Eg(Ag0.5In0.5ZnS2) = 1.95 eV. AuIn is a metallic conductor, and has no band gap. In3Ir is a metallic conductor, and has no band gap. For Na3In2P3, Eg = 1.27 eV.